- SrS (Fm-3m): unit cell (lab-measured) a = 6.02 Å, 27.3 Å³ per atom
- C10H8Br (P-1, 133 K): unit cell (lab-measured) 10.6 Å³ per atom
- Ce2SeN2 (P-3m1): unit cell (lab-measured) c = 7.05 Å
- CaCo0.898Ni0.972As2 (I4/mmm): unit cell (lab-measured) a = 4.03 Å, c = 10.06 Å
- Ta (Im-3m): unit cell (lab-measured) a = 3.31 Å, 18.1 Å³ per atom
- SrTeO4 (Pbcn, 295 K): unit cell (lab-measured) a = 5.61 Å, b = 13.18 Å, c = 5 Å, 15.4 Å³ per atom
- Fe3C (Pnma, powder, cementite, ferromagnetic, Pnma setting, 300 K): unit cell (lab-measured) a = 5.09 Å, b = 6.75 Å, c = 4.52 Å
- TbScO3 (Pnma): unit cell (lab-measured) a = 5.72 Å
- PdSbSe (P213): unit cell (lab-measured) a = 6.32 Å
- SrRh2P2 (I4/mmm, 297.9 K): unit cell (lab-measured) a = 3.94 Å, c = 11.71 Å
- PrOBr (P4/nmm, 293 K): unit cell (lab-measured) a = 4.07 Å, c = 7.47 Å
- C8H6F8IN (P-1, 200 K): unit cell (lab-measured) 12.4 Å³ per atom
- FeSeO3F (P21/c, 293 K): unit cell (lab-measured) 12.8 Å³ per atom
- CoSb2S2O4F12 (P-1): unit cell (lab-measured) 15.6 Å³ per atom
- Sr2NiTeO6 (C2/m, powder): unit cell (lab-measured) b = 5.59 Å
- BaMn(CO3)2 (R-3m): unit cell (lab-measured) a = 5.08 Å, c = 17.28 Å
- CaW0.66Mo0.34O4 (I41/a): unit cell (lab-measured) a = 5.24 Å, c = 11.4 Å
- FeAsSe (P21/c, powder): unit cell (lab-measured) a = 5.96 Å, b = 5.88 Å, c = 6 Å
- Sm4RuMg (F-43m, powder): unit cell (lab-measured) a = 13.85 Å
- Ba2DyPaO6 (Fm-3m, powder): unit cell (lab-measured) a = 8.74 Å
- C9H8Cl (P-1, 113 K): unit cell (lab-measured) 10.1 Å³ per atom
- NbFeO4 (P2/c): unit cell (lab-measured) 10.8 Å³ per atom
- YFe4Cu3O12 (Im-3, 300 K): unit cell (lab-measured) a = 7.31 Å, 9.8 Å³ per atom
- KGaH4 (Pnma): unit cell (lab-measured) a = 8.99 Å, b = 5.61 Å, c = 7.26 Å, 15.3 Å³ per atom
- K3Gd(PO4)2 (P21/m, powder, 295 K): unit cell (lab-measured) a = 7.42 Å, b = 5.63 Å, c = 9.44 Å
- NaMgAs (P4/nmm): unit cell (lab-measured) a = 4.42 Å, c = 7.14 Å, 23.3 Å³ per atom
- CH (P-1, 93 K): unit cell (lab-measured) 8.7 Å³ per atom
- KGaSb4 (Pnma, powder): unit cell (lab-measured) a = 10.35 Å, b = 4.2 Å, c = 17.81 Å
- ZnS (P63mc, nanostructure): unit cell (lab-measured) a = 3.83 Å
- TiGeTe6 (C2/m, 293 K): unit cell (lab-measured) a = 13.97 Å, b = 3.88 Å, c = 17.41 Å
- Zn13Co (C2/m): unit cell (lab-measured) 14.3 Å³ per atom
- Cu0.88Ag0.1InTe2 (I-42d): unit cell (lab-measured) a = 6.22 Å, c = 12.45 Å